| Compound | $E_g$ (eV) |
|---|---|
| Bi12O15Cl6 | 2.54 |
| lithium nickel oxide (LiNiO2) | 0.4 |
| ScCuCa0.05O2 | 3.93 |
| PrMnO3 | 1.0 |
| Sr3Ti2O7 | 3.2 |
| Sr3Sc2Cu2S2O5 | 3.14 |